Al₂O₃ (sapphire) is an insulator. Its band gap is 9.0 eV.

ThNi₂Al₃ has no band gap: it is a metal.

Chromium aluminium carbide (Cr₂AlC) is metallic, so its band gap is 0 eV.

The valence and conduction bands of Al0.28In1.72Se3 are separated by 2.0 eV.

Another example is AgAl0.2Ga0.8O2, with a band gap of about 2.31 eV.

CeFe₂Al₁₀ is known to have a band gap of approximately 0.06 eV.